| Crystal | Band gap (eV) |
|---|---|
| MnSiN₂ | 3.5 |
| Si0.096Ge0.882Sn0.022 | 0.74 |
| Si | 1.12 |
| Sr₂Si₅N₈ | 4.68 |
| PrRh₂Si₂ | 0 |
| Ho₂Al₃Si₂ | 0 |
| CuBaSiTe₃ | 1.65 |
| Ru₂Si₃ (orthorhombic) | 1.08 |
| V₃Si | 0 |
| MgSiAs₂ | 1.83 |